Values from experiment

## SrFeO3 (Pm-3m, polycrystal): Lowest Fe fraction on the Fe-rich side of SrMn1-xFexO3 at which antiferromagnetic order is still seen (10% of Fe replaced by Mn); with 20 to 40% Mn only spin-glass behaviour is seen
Experimental results
value: 0.9 Fe fraction x on the B site